MnC2(SN)2 is a wide-gap material. Its band gap is 4.2 eV. For C5H6ClN3O2, the band gap is about 2.87 eV. Another example is CF0.5, with a band gap of around 2.2 eV. RbPbCO3F is characterized by a band gap of 4.1 eV.